The band gap of lanthanum(III) hydride (LaH₃) (1.87 eV) is narrower than that of lanthanum(III) molybdate (3.6 eV).

La₃Pd₄Ge₄ is a metallic conductor, and has no band gap.

For lanthanum dititanate (La₂Ti₂O₇), the band gap is 3.8 eV.